Experimental results

composition & method & value [wt% SiO2] \\
\hline
TiO2 (P42/mnm, powder): Solubility of SiO2 in rutile TiO2 in contact with coesite at 6 GPa and 1600 C, a rough lower limit. About 90% of the dissolved Si is six-coordinated, as on the Ti site & experiment & 0.6 \\